Laboratory data

## NbC (Fm-3m, polycrystal, 1773 K): Solubility limit of Mo on the Nb sites of rock-salt NbC at 1500 °C, as a percentage of the metal atoms, in equilibrium with Mo2C solid solution and graphite; the saturated carbide is about 4 at.% deficient in carbon (a phase boundary, not an energy)
Measured results
value: 60 at.% of metal atoms